Take the band gap of lithium manganese(III,IV) oxide to be around 1.2 eV. LiMgBi has a 0.4 eV band gap. Lithium aluminum selenide has a 3.6 eV band gap. The valence and conduction bands of Li0.02Mg0.99Zr0.99N2 are separated by around 2.0 eV. C6Li has a band gap of 0 eV. It is a metal. What is the band gap of lithium orthovanadate (Li3VO4)? It is 3.87 eV. Lithium fluoride is an insulator. Its band gap is 13.7 eV. Lithium metagermanate has a band gap of approximately 6.0 eV. With a band gap of about 3.52 eV, lithium hexatitanate (Li2Ti6O13) is a wide-gap material. Li2MnSn3S8 has a band gap of 1.28 eV.